Band gap
- BaHf0.057Zr0.943S3: 1.87 eV
- Zr2SeC: 0 eV